GaMo₃
Band gap: 0 eV

GaTe0.6Se0.4
Band gap: 1.78 eV

Ga0.6In0.4Sb
Band gap: 0.4 eV

GaZr₂
Band gap: 0 eV

AgGaO₂ (β)
Band gap: 2.18 eV

Ga₄SnS₇
Band gap: 3.1 eV

FeGa2.466Al0.534
Band gap: 0.35 eV

La₃GaS₅O
Band gap: 2.3 eV

Li0.2Zn0.8Ge1.2Ga0.8N3
Band gap: 3.16 eV

SrGa₂O₄
Band gap: 4.7 eV